Li2GeO3 exhibits a band gap of 6.0 eV. For Li2Pd3B, the band gap is zero. Consider LiLaMgWO6, which has a band gap of approximately 3.7 eV. It takes about 2.86 eV to lift an electron across the band gap of LiInSe2. Li2CO3 is known to have a band gap of around 7.5 eV. E_g(Cs2LiVO4) = 3.7 eV.